composition, source, value [muB per Co atom]
"Pd (Fm-3m): Total ferromagnetic saturation moment per Co atom, including the moment induced on Pd, in Pd with 5 at.% Co", lab-measured, 6.2